Experimental results

As measured, Ce2O3 (Im-3m) is found to have a melting point of 2503 K. As measured, CaTl (Pm-3m) is found to have a melting point of 1243 K. As measured, Tm26Ru8In9 (P4/mbm, polycrystal) is found to have a melting point of 1390 K. Na2WO4 (Fddd) was studied experimentally, and its melting point equals 969 K.